[lab-measured] Nb (Im-3m, 1773 K): Solubility limit of Fe in bcc Nb, given as the Nb content of the Fe-saturated solid solution in equilibrium with the mu phase and liquid at the 1773 K eutectic (the remaining 7.0 at.% is Fe): value = 93 at.% Nb
[lab-measured] Hf5Ga3 (P63/mcm, polycrystal): Solubility limit of Nb replacing Hf in Mn5Si3-type Hf5Ga3 at 800 °C: the hexagonal phase persists from 0 up to this Nb content, counted over all atoms with Ga fixed at 37.5 at.% (about Hf3Nb2Ga3): value = 25 at.% Nb